The valence and conduction bands of Cu6GeWSe8 are separated by 1.59 eV.

SnS1.7Se0.3 is characterized by a bandgap of 1.87 eV.

Take the bandgap of thallium indium diselenide to be around 1.21 eV.

SrCdSnSe4 has a bandgap of 1.54 eV.

Pd2Se has no bandgap: it is a metal.

Another example is K2ZnSn2Se6, with a bandgap of about 1.71 eV.